composition & method & unit cell \\
\hline
LiH7C4O2 (P21/c, 100 K) & experiment & 9.15 Å³ per atom \\
HCBr (P21/c, 150 K) & experiment & 16.50 Å³ per atom \\